Q: What ordered moment has been measured for Sr2Cr1.07Fe0.93AsO3 (P4/nmm, for Cr, 3.5 K)?
A: 2.75 μB.

Q: What ordered moment has been measured for Fe2As (P4/nmm, for Fe)?
A: 1.28 μB.

Task: give the experimental result for Er2Si2O7 (P21/c, powder, monoclinic D-type, for Er, 0.24 K).
Answer: ordered moment 6.55 μB

Q: What ordered moment has been measured for Ba2PrCu3O6.92 (Pmmm, for Cu, 25 K)?
A: 0.62 μB.

Q: What ordered moment has been measured for LiCoF4 (P21/c, at 2 K, by neutron diffraction, on a powder, for Co)?
A: 3.62 μB.

Task: give the experimental result for FeBO3 (R-3c, at 77 K, for Fe).
Answer: ordered moment 4.7 μB

Task: give the experimental result for NpOs2 (Fd-3m, polycrystal, for Np).
Answer: ordered moment 0.4 μB

Q: What ordered moment has been measured for Fe2SiO4 (Pnma, powder, olivine, for Fe, 40 K)?
A: 4.27 μB.

Q: What ordered moment has been measured for Sr2FeCuSeO3 (P4/nmm, powder, for Fe, 1.5 K)?
A: 4.07 μB.

Task: give the experimental result for TlCu1.55Fe0.45Se2 (I4/mmm, ThCr2Si2-type body-centred tetragonal, for Fe).
Answer: ordered moment 0.66 μB

Task: give the experimental result for CoPd3 (Fm-3m, for Co).
Answer: ordered moment 2 μB

Q: What ordered moment has been measured for Co2Mn0.91Si0.93 (Fm-3m, film, 50 nm, (001) face, for Mn, 300 K)?
A: 2.95 μB.